Measured properties

Researchers measured KAuF6 (R-3, 200 K) and found that its unit cell is a = 7.5 Å.
When KCoH3C3O6 (C2/c, 293 K) is measured, the unit cell is 11.7 Å³ per atom.
When EuMg2Bi2 (P-3m1, 173 K) is measured, the unit cell is a = 4.77 Å, c = 7.84 Å, 30.9 Å³ per atom.
Researchers measured ScPtAl (Pnma, powder) and found that its unit cell is c = 7.54 Å.
Researchers measured HoCoGe (Pnma, polycrystal, 295 K) and found that its unit cell is a = 6.86 Å, b = 4.21 Å, c = 7.26 Å.
When H11C6BrN2O (P-1, 133 K) is measured, the unit cell is 10.0 Å³ per atom.
Researchers measured Pr3Tl (Pm-3m) and found that its unit cell is a = 5.01 Å, 31.4 Å³ per atom.
Researchers measured PrClO (P4/nmm) and found that its unit cell is a = 4.05 Å, c = 6.81 Å, 18.6 Å³ per atom.
When TbRhIn5 (P4/mmm, tetragonal HoCoGa5-type) is measured, the unit cell is a = 4.59 Å, c = 7.42 Å.
When Cd0.95Ag0.05 (P63/mmc) is measured, the unit cell is a = 2.99 Å, c = 5.47 Å.
When TiGeIr (Pnma, polycrystal, 295 K) is measured, the unit cell is a = 6.27 Å, b = 3.94 Å, c = 7.36 Å.
Researchers measured Mn3Al9Si (P63/mmc) and found that its unit cell is a = 7.5 Å, c = 7.75 Å.